The bandgap in BaTi₄O₉ amounts to about 3.7 eV.

BaGa₄Se₇'s bandgap is about 2.64 eV.

The conduction band of BaBiSe₃ lies 0.9 eV above its valence band.

BaCo₂Al₉ has a bandgap of 0 eV. It is a metal.